Experimental results

[measured] Sn (Fd-3m): Lower bound on the solubility of Ge in grey (diamond-cubic) tin: more than 1 wt% Ge dissolves, in rapidly quenched Sn-Ge ribbons transformed to grey tin at 242 K: value = 1 wt% Ge